Table 8. Band gap of some solids
Material	Eg (eV)
HfIrSi	0
lutetium monosilicide	0
La3Pd4Si4	0
rhenium disilicide	0.13
Ca6SiGeO2	0.84
CeRuSi	0
lutetium disilicate	7.15
Ba3SiSe5	2.58
PrCu2Si2	0
CeCo9Si4	0